EuV2BiO8 is a semiconductor. Its band gap is 2.64 eV. For SnI2(O3F)2, Eg = 4.08 eV. Take the band gap of Pb3MgNb2O9 to be 3.41 eV. The band gap of NaNO2 is 3.14 eV. Li2Co(WO4)2 is a semiconductor. Its band gap is around 2.96 eV. With a band gap of 1.5 eV, Bi2FeCrO6 is a semiconductor. Ca3V2O8 has a band gap of 3.55 eV. The valence and conduction bands of TaO2F are separated by 4.1 eV. SiO2 has a 9.0 eV band gap. For Ca12Al14O33, Eg = 7.0 eV.